Take the band gap of LaErS₃ to be about 1.6 eV. What is the band gap of LaPd₂Sb₂? It has none, as it is a metal. La₄Ti₃O₁₂ has a band gap of approximately 3.9 eV. La₂C₂I₂ is a metal, with no band gap. La₃Ge₂S₈I exhibits a band gap of around 3.1 eV. For LaMgNi₄, the band gap is zero.